For germanium diselenide (GeSe₂), E_g = 2.5 eV. AgGa0.5In0.5Se2 is a semiconductor whose band gap is around 1.4 eV.